Laboratory data

## LuFe2 (Fd-3m, by neutron diffraction, for Fe)
Measured results
ordered moment: 1.7 μB